MoWS₄ is a semiconductor with a bandgap of 1.4 eV.

What is the bandgap of W? It has none, as it is a metal.